The energy gap is 1.8 eV for Hg2Nb2O7 and 3.12 eV for Ti0.9532V0.0468O2.